Values from experiment

As measured, VPd3 (I4/mmm, from the experimental phase diagram) is found to have an order-disorder temperature of 1088 K.
MgCd3 (P63/mmc, from the heat capacity's peak) was studied experimentally, and its order-disorder temperature equals 351 K.
Li2TiO3 (C2/c, of Li and Ti) was studied experimentally, and its order-disorder temperature equals 1430 K.
CrCuS2 (R3m, where copper disorders over the tetrahedral holes) was studied experimentally, and its order-disorder temperature equals 675 K.
AgBiSe2 (R-3m, at the transition to the cubic phase) was studied experimentally, and its order-disorder temperature equals 580 K.